{"formula": "TbNi4Si (Cmmm, powder, for Tb, 1.5 K)", "source": "measured", "ordered moment [μB]": 8.66}